Band gap
- YbTe: 1.8 eV
- Ga2Se0.3Te2.7: 1.15 eV
- Cd0.9716Zn0.0284Te: 1.53 eV
- TmTe: 0.3 eV
- BiGaTeO₆: 3.49 eV
- CuAlTe₂: 2.06 eV